Measured properties

Experiments find that U2SnRh2 (P4/mbm, calorimetric) has a Debye temperature of 168.1 K.

Experiment gives Ta2V3.1Si0.9 (P63/mmc, calorimetric) a Debye temperature of 409.2 K.

Experiment gives Os (P63/mmc) a Debye temperature of 500 K.

Experiment gives Sr2Cu0.99Ni0.01O3 (Immm, doped, orthorhombic chain cuprate, calorimetric) a Debye temperature of 443 K.

Experiments find that ThPdSn (P63mc, calorimetric) has a Debye temperature of 200 K.

Experiments find that Pd17Se15 (Pm-3m, from the low-temperature heat capacity, on a polycrystal) has a Debye temperature of 233 K.

Experiments find that Ta0.24V0.76 (Im-3m, calorimetric) has a Debye temperature of 300 K.

Experiments find that Cd (P63/mmc) has a Debye temperature of 210 K.

Experiments find that Eu2ZnSb2 (P63/mmc, ceramic, 97% dense, hexagonal, Zn site half occupied, elastic) has a Debye temperature of 200 K.

Experiments find that SiO2 (P3121, elastic) has a Debye temperature of 567 K.

Experiment gives Mg (P63/mmc) a Debye temperature of 403 K.

Experiment gives Ta5GeB2 (I4/mcm, calorimetric) a Debye temperature of 348 K.

Experiment gives TaReSi (Ima2, ceramic, orthorhombic TiFeSi type, calorimetric) a Debye temperature of 338 K.

Experiment gives SrSi3Au (I4mm, polycrystal, calorimetric) a Debye temperature of 410 K.

Experiments find that LaCuGa3 (I4mm, powder, calorimetric) has a Debye temperature of 328 K.

Experiments find that Kr (Fm-3m) has a Debye temperature of 71.9 K.